CuAl0.5Ga0.5Se2
Bandgap: 2.21 eV

copper tantalum nitride (CuTaN2)
Bandgap: 1.5 eV

CuRh2S4
Bandgap: 0 eV

CuY3GeS7
Bandgap: 2.12 eV

CuIn3Se5
Bandgap: 1.21 eV

GaCuO2 (Pna21)
Bandgap: 1.47 eV

Cu2HgSnSe4
Bandgap: 0.17 eV

Cu3PS3Se
Bandgap: 2.06 eV

CuTaO3
Bandgap: 2.23 eV

C16H24Cl4CuN2
Bandgap: 2.53 eV